Gap
- KHfCuSe3: 1.3 eV
- K3Li2Nb5O15: 3.2 eV
- KPb2C2O6F: 3.9 eV
- KFe2As2: 0 eV
- KH2PO4: 7.0 eV
- KF: 10.8 eV